USnAu has an energy gap of 0 eV. It is a metal. What is the energy gap of SnC2(SN)2? It is 3.37 eV.